When K (Im-3m, 295 K) is measured, the Grüneisen parameter is 1.2. When LiI (Fm-3m, 298.15 K) is measured, the Grüneisen parameter is 2.2. When Zr(WO4)2 (P213, 295 K) is measured, the Grüneisen parameter is -1.2. Researchers measured Au (Fm-3m, 295 K) and found that its Grüneisen parameter is 3.